Gd2MoO6
Gap: 3.28 eV

Bi2CrO6
Gap: 2.05 eV

zirconia (ZrO2)
Gap: 5.8 eV

potassium calcium niobate (KCa2Nb3O10)
Gap: 3.5 eV

Eu4O4Se3
Gap: 1.26 eV

C7H8N2O2
Gap: 2.49 eV

NaBi(WO4)2
Gap: 3.47 eV

SrGeO3 (Pm-3m)
Gap: 2.7 eV

ScV0.4P0.6O4
Gap: 3.61 eV

lithium ditungstate (Li2W2O7)
Gap: 4.03 eV